Values from experiment

[measured] TmPO4 (I41/amd, zircon): elastic constant C66 = 16 GPa
[measured] Fe0.99Mg0.01CO3 (R-3c): elastic constant C66 = 59 GPa